Some typical values of the energy gap are 5.0 eV for Mg2PN3, 2.5 eV for KTaN2, 2.45 eV for CaMgZnN2, 3.14 eV for NaNO2, 3.6 eV for Mg0.457Mn0.543SiN2, 5.96 eV for BN (hexagonal), 6.6 eV for BaSi2O2N2, 0 eV for V3PN, 2.0 eV for LaTaON2 and 3.2 eV for FeC2(SN)2.